Iron carbide has a gap of 0 eV. It is a metal.

What is the gap of ErNi2B2C? It has none, as it is a metal.

MoC0.5B0.5 has a gap of 0 eV. It is a metal.

For titanium silicon carbide, the gap is zero.

How wide is the gap in C8H6Cl2N2? It's about 3.8 eV.

CeB2Rh2C has no gap: it is a metal.

Plutonium monocarbide (PuC) is a metallic conductor, and has no gap.

V2GeC is a metal (Eg = 0 eV).

Nb2SC is a metallic conductor, and has no gap.

Nb2AlC is a metal, with no gap.